The band gap is 0.89 eV for Cu0.55Ag0.4InTe2, 1.38 eV for potassium hexaiodotellurate(IV) (K2TeI6), 1.32 eV for TeI (α), 0.7 eV for Hg5In2Te8, 0.62 eV for bismuth tellurium bromide and 0 eV for niobium(IV) telluride.